CsPbBr1.5Cl1.5 (Eg = 2.72 eV) is a semiconductor.

Another example is As0.72P0.28, with a band gap of 0.17 eV.

Eg(gallium(III) phosphide) = 2.26 eV.

How wide is the band gap in Cd4P2Cl3? It's approximately 2.21 eV.

Lithium iron(III) pyrophosphate (LiFeP2O7) is known to have a band gap of 2.58 eV.

FePSe3 has a band gap of about 1.3 eV.